BaGe7P12's band gap is 1.6 eV.

The accepted value for the band gap of LiBa2GaS4 is 3.54 eV.

Barium titanium sulfide exhibits a band gap of around 0.3 eV.

The accepted value for the band gap of BaCu2Ge0.3Sn0.7Se4 is 1.57 eV.

For BaGa2Sb2, E_g = 0.35 eV.

Ba2WO5 is a wide-gap material with a band gap of approximately 3.9 eV.